How wide is the gap in Tl3SbS3? It's 1.8 eV.

Eg(S) = 2.6 eV.

AgZnPS4 is known to have a gap of about 2.76 eV.

With a gap of 1.81 eV, BaZrS3 is a semiconductor.